OsTa is a metal, with no band gap. OsNb is metallic, so its band gap is 0 eV. OsS₂ exhibits a band gap of around 2.0 eV. With a band gap of 0.08 eV, Cd₂Os₂O₇ is a narrow-gap material. Ca₂FeOsO₆ exhibits a band gap of about 1.2 eV. For LuOs₃B₂, the band gap is zero. Be₅Os is a metallic conductor, and has no band gap. TiOsP is a metal, with no band gap. For NdOs₄Sb₁₂, the band gap is zero. The conduction band of Os₂Si₃ lies around 2.3 eV above its valence band.